The valence and conduction bands of YbSe are separated by about 1.35 eV.

For CsHfCuSe₃, $E_g$ = 1.2 eV.

$E_g$(InSe) = 1.25 eV.

Consider Ba₃Sc₂Ag₂Se₂O₅, which has a forbidden gap of approximately 2.58 eV.